The bandgap of SrCr2As2 is 0 eV, as it is metallic. Cr3Ru is a metallic conductor, and has no bandgap. Consider Ag2CrO4, which has a bandgap of about 1.8 eV. CrSi is a metal ($E_g$ = 0 eV).